The gap is 0 eV for LaCrGe3, 4.1 eV for Pb2Ge(SeO3)4, 0 eV for CeCu2Ge2, 0 eV for V5Ge3, 0 eV for LaIrGe3 and 2.29 eV for Cu0.635Ga0.62Ge0.375S2.